Experiment gives V4As3 (C2/m) a unit cell of 15.09 Å³ per atom.
Experiment gives TiP2S6 (Fdd2) a unit cell of a = 7.44 Å, b = 10.842 Å, c = 21.535 Å, 24.13 Å³ per atom.
Experiments find that C3H5O2NCl (P-1, 296 K) has a unit cell of 9.84 Å³ per atom.
Experiments find that H20PtC3N2Cl2O5 (P-1, 150 K) has a unit cell of 9.32 Å³ per atom.